The band gap is 0 eV for Lu2CoGa8, 0 eV for LaCo2P2, 0 eV for LaCo9Si4, 0 eV for MnFeCoGe, 2.5 eV for CoCr2O4, 0.77 eV for Co2Ge3Te3, 0 eV for CoLa3, 0 eV for ZrCo2Zn20, 0.17 eV for CoSb2 and 0 eV for SrCo2Al9.